CdGa₄Sb₄Te is characterized by a band gap of around 0.8 eV.

The conduction band of Bi₃SbO₇ lies 2.71 eV above its valence band.

Li₃Sb (hexagonal) is a semiconductor with a band gap of 1.0 eV.

The band gap of Bi(SbTe₂)₃ (0.17 eV) is narrower than that of Cs3Sb0.48Bi1.52Cl9 (2.88 eV).

The band gap of YbOs₄Sb₁₂ is 0 eV, as it is metallic.

Another example is InSb₂Se₄Br, with a band gap of about 1.35 eV.

$E_g$(Na₂CuSbS₃) = 1.8 eV.

Take the band gap of Cs3Sb1.7Bi0.3Cl9 to be approximately 2.85 eV.

Ca₅In₂Sb₆ is known to have a band gap of about 0.64 eV.